Table 3. Forbidden gap of some solids
Material	Eg (eV)
SnS0.3Se0.7	0.91
GeS0.63Se0.37	1.42
Mn2As4H32S16N8	2.31
PbTe0.5Se0.35S0.15	0.33
Er2S3	2.58
Zn5In2S8	2.84